| Crystal | $E_g$ (eV) |
|---|---|
| HfS0.4Se1.6 | 1.35 |
| HfV₂ | 0 |
| Hf₃Co(CuS₄)₂ | 0.22 |
| HfS0.8Se1.2 | 1.54 |